Experimental results

## Lu5Ge3 (P63/mcm, give or take 0.023, at 298 K)
Measured results
formation enthalpy: -745 kJ/mol

## MgCu2 (Fd-3m, by solution calorimetry in liquid aluminium)
Measured results
formation enthalpy: -35 kJ/mol

## V3Si (Pm-3n, give or take 0.018, at 298.15 K, by fluorine combustion calorimetry)
Measured results
formation enthalpy: -163 kJ/mol

## LiBH4 (Pnma, powder, 298.15 K)
Measured results
formation enthalpy: -184.7 kJ/mol

## NdO (Fm-3m, powder, rocksalt)
Measured results
formation enthalpy: -574.3 kJ/mol

## VF3 (R-3c)
Measured results
formation enthalpy: -1263 kJ/mol

## HfRu (Pm-3m, by calorimetry)
Measured results
formation enthalpy: -184 kJ/mol

## MgAg (Pm-3m, at 273 K, by solution calorimetry)
Measured results
formation enthalpy: -36.9 kJ/mol

## IrGa (Pm-3m, 298 K)
Measured results
formation enthalpy: -86.6 kJ/mol

## CeN (Fm-3m)
Measured results
formation enthalpy: -340.2 kJ/mol

## VN (Fm-3m)
Measured results
formation enthalpy: -217.1 kJ/mol

## YPt3 (Pm-3m, give or take 0.021, by direct synthesis calorimetry)
Measured results
formation enthalpy: -348 kJ/mol

## DyFeO3 (Pnma, 298.15 K)
Measured results
formation enthalpy: -1370 kJ/mol

## CuN3 (I41/amd)
Measured results
formation enthalpy: 281 kJ/mol

## MgH12SO10 (C2/c, 298.15 K)
Measured results
formation enthalpy: -3089 kJ/mol

## YbAl3 (Pm-3m, powder)
Measured results
formation enthalpy: -130 kJ/mol

## FeSO4 (Cmcm, powder, 298.15 K)
Measured results
formation enthalpy: -932 kJ/mol

## Cu3N (Pm-3m, 298 K)
Measured results
formation enthalpy: 73 kJ/mol

## NbAl1.3Cu0.7 (P63/mmc, 298 K)
Measured results
formation enthalpy: -129 kJ/mol

## WSe2 (P63/mmc, at 298 K)
Measured results
formation enthalpy: -190 kJ/mol

## AuBr (P42/ncm, powder, 298.15 K)
Measured results
formation enthalpy: -14 kJ/mol

## NiGa (Pm-3m, powder, 298 K)
Measured results
formation enthalpy: -89.81 kJ/mol

## YbAl3 (Pm-3m, give or take 0.021, by direct calorimetry)
Measured results
formation enthalpy: -130 kJ/mol

## FeMoO4 (C2/m, 298 K)
Measured results
formation enthalpy: -1060 kJ/mol

## TlCuS2 (I-42d, 298 K)
Measured results
formation enthalpy: -98.61 kJ/mol

## Cs2NaUCl6 (Fm-3m, 298.15 K)
Measured results
formation enthalpy: -2200 kJ/mol

## BaI2 (Pnma, 298.15 K)
Measured results
formation enthalpy: -605.5 kJ/mol

## KCdCl3 (Pnma, 298 K)
Measured results
formation enthalpy: -844.7 kJ/mol

## C2H5NO2 (P21/c, 298.15 K)
Measured results
formation enthalpy: -528.4 kJ/mol

## HfPd3 (P63/mmc, powder)
Measured results
formation enthalpy: -354 kJ/mol

## Cs2NaLaCl6 (Fm-3m, ideal cryolite (elpasolite), cubic, 298 K)
Measured results
formation enthalpy: -2391 kJ/mol

## WS2 (P63/mmc)
Measured results
formation enthalpy: -259.4 kJ/mol